| Material | Energy gap (eV) |
|---|---|
| LaGa2 | 0 |
| Ga2Sn2S5 | 2.14 |
| Cu2Ga2.4ZnS5.6 | 2.3 |
| AgGaGe2Se6 | 2.15 |